Europium(II,III) sulfide (Eu₃S₄) is characterized by a band gap of approximately 1.7 eV. For Mo0.5Ru0.5, the band gap is zero. CeRu₄P₁₂ is a narrow-gap material whose band gap is approximately 0.08 eV. Consider YRuO₃, which has a band gap of 0.07 eV. RuSiTa has a band gap of 0 eV. It is a metal. The valence and conduction bands of RuAsS are separated by around 1.2 eV.